CaHg is a metallic conductor, and has no gap.

CaHg3 has a gap of 0 eV. It is a metal.

Ca6SiGeO2's gap is about 0.84 eV.

With a gap of 0.26 eV, Ca(ZnSb)2 is a narrow-gap material.

Take the gap of CaZn2N2 to be 1.9 eV.

The valence and conduction bands of Na2Ca2(CO3)3 are separated by approximately 6.05 eV.